PbFe0.5Nb0.5O3 exhibits a forbidden gap of about 2.67 eV. Yb₂Ni₁₂P₇ is metallic, so its forbidden gap is 0 eV. BaOs₄P₁₂ has no forbidden gap: it is a metal. CdP₄ is known to have a forbidden gap of around 1.0 eV. As0.72P0.28 possesses a forbidden gap of around 0.17 eV. What is the forbidden gap of BaCd₂P₂? It is 1.46 eV. Consider Ag₅P(S₂Cl)₂, which has a forbidden gap of approximately 2.71 eV. CrAg(PS₃)₂ ($E_g$ = 1.32 eV) is a semiconductor. Take the forbidden gap of OsP₄ to be 0.4 eV. What is the forbidden gap of Na₃InP₂? It is 1.37 eV.